Forbidden gap
- Li2IrO3: 0.34 eV
- CdSnO3: 3.0 eV
- PbBiO2Cl: 2.55 eV
- PbHfO3: 3.4 eV
- GeFe2O4: 2.3 eV
- Ni0.5Zn0.5Fe2O4: 2.02 eV